Experimental results

formula & method & value [cm-1] \\
\hline
InSb (F-43m): Binding energy of the shallow Ge acceptor in InSb (acceptor level above the valence-band top), from the measured two-hole transition energy plus a calculated excited-state binding energy & experiment & 79.2 \\
Ga2O3 (R-3c, film): Frequency of the highest Eu infrared TO phonon of corundum Ga2O3 with 18% of Ga replaced by Al; up from 568.5 cm-1 with no Al, towards 633.6 cm-1 in Al2O3. Printed as 581.(6); the uncertain last digit is left off & experiment & 581 \\
LiNbO3 (R3c): Crystal-field parameter Dq of the 3d levels of a Co3+ dopant ion in LiNbO3 (the octahedral t2g-eg splitting is 10 Dq), from its optical absorption bands; a single-ion level splitting, not a change of the band gap & experiment & 1600 \\
CdSe (F-43m): Frequency of the Cd-Se TO phonon (lowest of three TO modes) in zincblende Cd1-xZnxSe at x = 0.83 & experiment & 191.5 \\